## Ge0.2Sn0.8Bi4Te7 (P-3m1, 300 K)
Measured results
unit cell: a = 4.39 Å, c = 23.98 Å

## Cs2NaFeCl6 (Fm-3m, powder, 295 K)
Measured results
unit cell: a = 10.34 Å

## C6H4O2NSF3 (P21/c, 293 K)
Measured results
unit cell: 12.2 Å³ per atom

## CeMgGa (P-62m)
Measured results
unit cell: a = 7.53 Å, c = 4.55 Å, 24.8 Å³ per atom

## NbSb2 (C2/m, powder)
Measured results
unit cell: a = 10.23 Å, b = 3.63 Å, c = 8.33 Å

## GdInAu (P-62m)
Measured results
unit cell: a = 7.7 Å, c = 3.98 Å, 22.7 Å³ per atom

## SmZn5 (P6/mmm)
Measured results
unit cell: a = 5.36 Å, c = 4.27 Å, 17.7 Å³ per atom

## YbRh0.44Co1.56Si2 (I4/mmm)
Measured results
unit cell: a = 3.89 Å, c = 9.73 Å